compound & method & unit cell \\
\hline
CaCuP0.6As0.4 (P63/mmc) & experiment & a = 4.11 Å, c = 7.84 Å \\
Sr2TiO4 (I4/mmm, film, 200 nm) & experiment & c = 12.63 Å \\